The accepted value for the band gap of Fe0.17ZrSe2 is 0.43 eV.

The band gap of FeGa2.724Al0.276 is 0.42 eV.